C14H14N2O2 has a gap of 2.5 eV. Consider Gd2Ti2O7, which has a gap of approximately 3.5 eV. BiOBr0.125I0.875 is known to have a gap of approximately 1.75 eV. Ca3Cu2O4Cl2 is a semiconductor whose gap is about 1.4 eV. Sr2V2O7 is known to have a gap of 2.97 eV. For Gd2SeO2, Eg = 3.6 eV.